Rh17S15
Bandgap: 0 eV

Rh2O3 (I)
Bandgap: 1.4 eV

Rh2Ga9
Bandgap: 0 eV

LaRhO3
Bandgap: 1.6 eV